Values from experiment

- Nb3Cl8 (P-3m1, film): Magnitude of the odd-even oscillation of surface potential (work function) with layer number: the difference across one-layer steps on a seven-terrace Nb3Cl8 flake under 20 nm thick, where two-layer steps give essentially no change: value (experimental) 10 mV
- WS2 (R3m, film, 1 layer, 6 K): Depth below the conduction band minimum of the second empty in-gap level (state IIa, the lower of a spin-orbit pair) of an isolated Cr atom substituting W in monolayer WS2, by tunnelling spectroscopy at about 6 K (bias in mV, equal to meV; positive means below the band edge; dilute Cr, about 1e10 per cm2): value (experimental) 300 mV